Ge10Ir4Lu5 has no band gap: it is a metal.

Bismuth iridate has no band gap: it is a metal.

Sr3Ir4Sn13 is metallic, so its band gap is 0 eV.

CeIr3B2 is a metal (E_g = 0 eV).